Table 4. Band-gap energy of some solids
Material	E_g (eV)
Cu0.68Ag0.3InTe2	0.9
AgIn₅Se₈	1.1
Eu₃InP₃	0.5
CuIn₅S₈	1.3
Hg₅In₂Te₈	0.7
Ba₃In₂Cu₂Se₂O₅	1.32
InPd	0
indium (In)	0
CuInS1.2Se0.8	1.16
CsInSn₂S₆	2.47